Zr is a metal, with no forbidden gap.

For ZrNiSn, the forbidden gap is 0.46 eV.

For SnZrSe3, the forbidden gap is approximately 1.07 eV.

BaZr0.84Fe0.16O3 is known to have a forbidden gap of 3.0 eV.

The forbidden gap of HfZr2 is 0 eV, as it is metallic.

Fe0.17ZrSe2 is characterized by a forbidden gap of 0.43 eV.